Table 2. Bandgap of some solids
Material	Eg (eV)
As0.41P0.59	0.19
RhAs₂	1.15
K₇TaAs₄	1.8
GaP0.2As0.8	1.65